Consider Sr0.95La0.05TiO3, which has a bandgap of about 3.02 eV. With a bandgap of about 3.08 eV, Ti0.99Cu0.01O2 is a wide-gap material. TiCo has a bandgap of 0 eV. It is a metal. Ti5S is a metal (Eg = 0 eV). The valence and conduction bands of K0.8Ti1.73Li0.27O4 are separated by 3.79 eV. For Ti4Co2O, the bandgap is zero.